## MnV2O4 (Fd-3m, polycrystal): relative change of the magnetic ordering temperature with pressure, d(ln T_N)/dP
Experimental results
value: 5.6 1e-3 1/kbar

## HgI (I4/mmm, 295 K): Relative frequency shift (1/ν)dν/dP of the Eg zigzag bending mode at 73 cm-1 of Hg2I2 per kbar of hydrostatic pressure, in the tetragonal phase below 9 kbar at room temperature (positive: stiffens on compression)
Experimental results
value: 10 1e-3 1/kbar

## HgI (I4/mmm, 295 K): Relative pressure coefficient (1/ν)(dν/dP) of the zigzag bending Eg Raman mode of Hg2I2 (73 cm-1 at ambient pressure), under hydrostatic pressure in the tetragonal phase below 9 kbar, at room temperature; positive means the mode stiffens on compression
Experimental results
value: 10 1e-3 1/kbar

## MnCr2O4 (Fd-3m): relative change of the magnetic ordering temperature with pressure, d(ln T_N)/dP
Experimental results
value: 1.7 1e-3 1/kbar